Values from experiment

composition, source, unit cell
"C2H3O (P-1, 298 K)", measured, 8.54 Å³ per atom
YB6 (Pm-3m), measured, a = 4.1 Å